When MgSiO3 (Pnma, orthorhombic perovskite (Pbnm), (Pbnm setting, 300 K) is measured, the elastic constant C22 is 456 GPa.

When Co2SiO4 (Pnma) is measured, the elastic constant C22 is 234.2 GPa.

When In4Se3 (Pnnm) is measured, the elastic constant C22 is 38.2 GPa.

When ZnSb (Pbca, 300 K) is measured, the elastic constant C22 is 103 GPa.